Reported measurements

composition	unit cell (experimental)
B (Pnnm, gamma-B28 orthorhombic, 293 K)	a = 5.05 Å, b = 5.62 Å, c = 6.98 Å
InTe0.67As0.33 (Fm-3m)	a = 5.98 Å